| Compound | Eg (eV) |
|---|---|
| Nb3Se12I | 0.2 |
| CsCa2Nb3O10 | 3.65 |
| NbSiAs | 0 |
| Nb3Pb | 0 |